Table 1. Energy gap of some solids
Material	E_g (eV)
BiCuTeO	0.4
Sr2GaO3CuS	2.43
BaCeCuS3	1.8
Cu2GeS1.2Se1.8	1.26